[measured] InP (F-43m, film): Zero-field 1s to 2p transition energy of the isolated shallow S donor in InP (peak P4, dilute limit); positive means the 2p state lies above the 1s ground state. It is about three quarters of the donor binding energy, not the binding energy itself: value = 5.636 meV
[measured] CdTe (F-43m, 5 K): Ionisation energy of the substitutional iodine donor on a Te site in CdTe, i.e. depth of its level below the conduction-band minimum (positive = inside the gap), at about 1e17 electrons per cm3, from the donor emission line at 5 K: value = 14 meV
[measured] Ba(MnAs)2 (I4/mmm, powder, 5 K): Exchange constant times Mn spin, S·J1, between nearest Mn neighbours within a plane, in the G-type antiferromagnetic state (Heisenberg energy J Si·Sj per pair; positive favours antiparallel spins): value = 40.5 meV
[measured] ZnTe (F-43m): Binding energy of the hole at the phosphorus acceptor (P on a Te site) in ZnTe: ground-state level above the valence band maximum, at dilute doping: value = 60.5 meV